RbTb₂CuSe₄ has a 1.62 eV band gap.

CuRhO₂ exhibits a band gap of around 1.9 eV.

Cu₅Zn₈ is a metal (E_g = 0 eV).

E_g(YBa₂Cu₃O₆) = 1.7 eV.